Cu2ZnSiS4
Band gap: 3.04 eV

CdSiP2
Band gap: 2.2 eV

MgY6Si2S14
Band gap: 2.26 eV

ReSi1.75
Band gap: 0.15 eV

TaGe1.5Si0.5
Band gap: 0 eV

EuIr2Si2
Band gap: 0 eV